Chromium monoboride is a metal, with no band gap. Cadmium selenochromite (CdCr2Se4) has a wider band gap (1.3 eV) than chromium antimony trisulfide (CrSbS3) (0.9 eV). Cr5Si3 is metallic, so its band gap is 0 eV. It takes about 1.4 eV to lift an electron across the band gap of mercury chromium sulfide. Cr5Ru3 is a metallic conductor, and has no band gap.